- As4U3 (I-43d): Curie temperature (experimental) 198 K
- Be2Fe (P63/mmc): Curie temperature (experimental) 880 K
- UAlRh (P-62m, of the U moments, from modified Arrott plots, on a single crystal, for U): Curie temperature (experimental) 26.1 K
- YNi3 (R-3m, by AC susceptibility, on a polycrystal): Curie temperature (experimental) 29 K
- HoMn2 (Fd-3m, from the bulk magnetisation): Curie temperature (experimental) 26 K
- Co2MnGa (Fm-3m, by magnetometry, on a single crystal): Curie temperature (experimental) 690 K
- Mn3AlC (Pm-3m, on an induction-melted alloy): Curie temperature (experimental) 288.1 K
- Al2Dy3 (P42/mnm, by magnetisation measurements, on a levitation-melted sample): Curie temperature (experimental) 76 K
- NpMn2 (Fd-3m, of the Np moments, for Np): Curie temperature (experimental) 18 K
- ErGa (Cmcm): Curie temperature (experimental) 30 K
- As2EuRu2 (I4/mmm, of the Eu moments, by magnetisation measurements, for Eu): Curie temperature (experimental) 17.3 K
- AlCuEr (P-62m): Curie temperature (experimental) 7 K